Table 5. Band gap of some solids
Material	Eg (eV)
TiIrSb	2.4
CdSb	0.45